It takes approximately 3.0 eV to lift an electron across the band gap of Lu0.5Tb0.5VO4. With a band gap of about 6.0 eV, sodium β-alumina (NaAl11O17) is an insulator. Cu0.11Li0.89GaO2 is characterized by a band gap of 3.0 eV. Lanthanum gallate's band gap is 4.4 eV. With a band gap of about 1.95 eV, BaSrTa2(NO2)2 is a semiconductor. For Bi2OS2, the band gap is 0.99 eV.